Table 7. Band gap of some solids
Material	Eg (eV)
BaCdGeSe4	1.77
La2SnSe5	1.65
TlGaSnSe4	1.95
ZnCdSe2	2.1